YGa5Co is a metal (Eg = 0 eV).

Y2S3 has a 2.58 eV band gap.

CoIn8Y2 is a metallic conductor, and has no band gap.

The band gap in Y2Mo4O15 amounts to 3.5 eV.

The band gap of Y3Ru4Ge13 is 0 eV, as it is metallic.

YPtIn has a band gap of 0 eV. It is a metal.